Laboratory data

compound	linear thermal expansion coefficient (experimental) [10⁻⁶/K]
ZnSb (Pbca, powder, orthorhombic ZnSb, along a, 300 K)	24
Zr3AlC2 (P63/mmc, polycrystal, along c, 298 to 673 K)	9.5
BaCN2 (I4/mcm, tetragonal, along c, 290 K)	23
Al2O3 (R-3c, along c, 293 to 1073 K)	8.1
MgSiO3 (Pbca, powder, along c, 293 to 1094 K)	13
Ti (P6/mmm, polycrystal, 300 K)	8.4
Zr (P63/mmc, polycrystal, 298 K)	5.7
Sc (P63/mmc, along c, 295 K)	15
Na2O2 (P-62m, powder, in the basal plane, 295 to 673 K)	30
Ca1.017Mg0.916Fe0.070Mn0.006Zn0.001Si0.995O4 (Pnma, along b, 298 K)	10
Sm2CuO4 (I4/mmm, powder, in the basal plane, 298 to 1123 K)	12
MgH2SO5 (C2/c, along a, 293 K)	59
Pt (Fm-3m, 293 K)	8.9
CrSi2 (P6222, powder, along c, 295 to 800 K)	7.5
PbSe (Fm-3m, 295 K)	19
Cr7C3 (Pnma, 290 to 1070 K)	10
CaZrO3 (Pnma, along b, 298 to 1675 K)	11
TcO2 (P21/c, powder, along a, 298 to 873 K)	8.7
C4H4N6O5 (P21/c, along a, 303 to 473 K)	33
NdVO4 (I41/amd, powder, zircon type, in the basal plane, 303 to 1173 K)	3.4
Ni3V2O8 (Cmce, powder, along c, 299 to 873 K)	8.7
NaHSO4 (P-1, powder, along b, 293 to 403 K)	49
YbVO4 (I41/amd, powder, along c, 303 to 1173 K)	10
C4H4N6O5 (P21/c, 303 to 473 K)	43